Take the bandgap of GeS0.15Se0.85 to be approximately 1.21 eV. What is the bandgap of Er(FeGe)2? It has none, as it is a metal. It takes approximately 0.6 eV to lift an electron across the bandgap of Cr2Ge2Te6. Ge2Sb2Te5's bandgap is 0.5 eV. What is the bandgap of Mg2Ge0.2Si0.8? It is 0.79 eV. The bandgap of ZrGe is 0 eV, as it is metallic. Cu0.665Ga0.635Ge0.36S2 possesses a bandgap of approximately 2.28 eV. CuGe2P3's bandgap is around 0.9 eV. Going from GeTe to Ag8GeS6, the bandgap rises from 0.7 eV to 1.39 eV.